Energy gap
- Rh₃Bi₁₄: 0 eV
- LaRh₅: 0 eV